NpRh3 has no gap: it is a metal. Np has no gap: it is a metal. For Ni3V2O8, the gap is 2.29 eV. LaNiAl is a metallic conductor, and has no gap.